Measured properties

[lab-measured] Al (Fm-3m, fcc): vacancy formation energy, literature experimental value: value = 0.67 eV
[lab-measured] WS2 (P63/mmc, nanostructure, 1 layer): Decrease in the W 4f core-level binding energy of monolayer WS2 on doping with 1.3 at% Ga3+, relative to the undoped monolayer (positive means lower binding energy), read as a move of the Fermi level toward the valence band: value = 0.41 eV
[lab-measured] GeSe (Pnma, 100 K): Photon energy of the peak of the Bi-induced sub-gap impurity band in the photoconductivity of GeSe crystals doped with 1.0 at.% Bi (nominal), at 100 K; it moves down from 1.11 eV at 0.5 at.% Bi and grows stronger. The authors place Bi on Ge sites, not Se sites: value = 1.06 eV
[lab-measured] SrTiO3 (Pm-3m): Activation energy for diffusion of K in undoped single-crystal SrTiO3 by the pathway assigned to interstitial K (Arrhenius barrier for K transport, positive; not a substitution energy; K introduced from the surface by a low-energy ion beam): value = 1.23 eV
[lab-measured] CdO (Fm-3m, film): Bowing parameter b of the direct optical gap of rocksalt Cd1-xMgxO, x = 0 to 0.55, in Eg = (1-x)Eg(CdO) + x Eg(MgO) - b x(1-x), with end members taken as 2.3 and 6 eV; positive b means the gap lies below the linear interpolation: value = 2.94 eV
[lab-measured] SiC (P63mc, 6-layer polytype): Arrhenius activation energy Q for diffusion of dilute Ga in 6H-SiC between 2050 and 2300 C, with D = D0 exp(-Q/kT); a diffusion activation energy, not a substitution or solution energy: value = 5.5 eV
[lab-measured] SiC (R3m, 15-layer polytype): Lowest indirect exciton gap of wurtzite 2H-SiC (P63mc), against 2.986 eV for rhombohedral 15R-SiC (R3m) in the same table: going from 15R to wurtzite widens the gap by 0.344 eV. The value is the 2H gap itself, not the difference: value = 3.33 eV
[lab-measured] BeO (P63mc): Photon energy of the singlet-to-singlet luminescence band of the neutral oxygen vacancy (F centre) in BeO, emitted from the relaxed excited state: value = 4.9 eV
[lab-measured] LiGaS2 (Pna21): Photon energy of the photoluminescence band assigned to sulfur vacancies (F-centres) on the more stable of the two inequivalent S sites in vacuum-annealed LiGaS2: value = 2.98 eV
[lab-measured] CuInS2 (I-42d, film): Main band-edge photovoltage onset with under 1 at.% Zn, unchanged from the 1.48 eV band gap of undoped CuInS2; Zn adds only a weak sub-gap tail down to about 1.40 eV: value = 1.48 eV
[lab-measured] ZnS (F-43m): Bowing parameter b of the direct band gap of ZnS(x)Se(1-x) alloys, defined by Eg(x) = linear average of the ZnS and ZnSe gaps - b x(1-x); positive b puts the gap below the linear average: value = 0.6 eV
[lab-measured] In2O3 (R-3c, nanostructure): Band gap of oxygen-deficient, hydroxylated corundum-type In2O3 nanocrystals with an XPS O-vacancy signal of 26.88 at.% (hydroxide 17.96 at.%), down from 3.01 eV at a vacancy signal of 21.35 at.%: value = 2.89 eV